PdH is a metallic conductor, and has no energy gap.

The energy gap of LaH3 (1.87 eV) is narrower than that of U3F12(H2O) (3.8 eV).

How wide is the energy gap in NiOOH? It's 1.75 eV.

What is the energy gap of AlH3? It is 3.72 eV.

The conduction band of Ca5As2(NH)2 lies approximately 2.01 eV above its valence band.

The accepted value for the energy gap of Na2HC3N3O3 is 5.06 eV.

What is the energy gap of C24H56BiI9N4? It is approximately 1.58 eV.

C6H6 (Eg = 8.0 eV) is an insulator.

For Mn2As4H32S16N8, the energy gap is 2.31 eV.